Some typical values of the band gap are 1.59 eV for C24H66N6O3Bi3I17, 1.81 eV for Bi4ClI3O4, 3.52 eV for Cu6Si6O18, 5.6 eV for Y2O3, 4.36 eV for ZnTa2O6 and 4.05 eV for Mg(SbO3)2.